The energy gap of YPtIn is 0 eV, as it is metallic.

The energy gap of Mn3Pt is 0 eV, as it is metallic.

CaPtAs is a metal (E_g = 0 eV).

SrPt2Bi2 is a metal, with no energy gap.

V3Pt has no energy gap: it is a metal.

LaPt2 is metallic, so its energy gap is 0 eV.